Cu1.85Zn0.66Cd0.44SnS4.1
Gap: 1.41 eV

Cs₂ZnSn₃Se₈
Gap: 2.12 eV